Reported measurements

composition	value (measured) [%]
CuPd (Pm-3m): Lattice expansion of bcc-based (B2) Pd-Cu on adding 3.9 at% Ag (overall composition Pd45.1Cu51Ag3.9, an alloy that also forms some fcc phase on heating), relative to the Ag-free binary alloy; positive means a larger lattice	0.35